SrCo2Al9 has an energy gap of 0 eV. It is a metal. LuCo2 has an energy gap of 0 eV. It is a metal. The energy gap in Co(SbO3)2 amounts to 1.82 eV. YbIn5Co is a metal, with no energy gap. Co2Si is metallic, so its energy gap is 0 eV. The energy gap of PtCo is 0 eV, as it is metallic.